The valence and conduction bands of magnesium silicon nitride are separated by 5.6 eV. Take the bandgap of MgSn(OH)₆ to be around 4.09 eV. Barium magnesium tetrafluoride (BaMgF₄) has a bandgap of approximately 9.5 eV. The bandgap of CaMg₂AlN₃ is around 3.54 eV. Take the bandgap of magnesium selenide to be about 4.05 eV. For Eu(MgBi)₂, $E_g$ = 0.3 eV.